It takes 2.06 eV to lift an electron across the band gap of Bi2Pd(SeO3)4.

The accepted value for the band gap of Bi2InNbO7 is 2.7 eV.

Bismuth tetroxide (BiO2) possesses a band gap of 2.0 eV.

Bi2Te1.584S1.416 is a narrow-gap material with a band gap of 0.2 eV.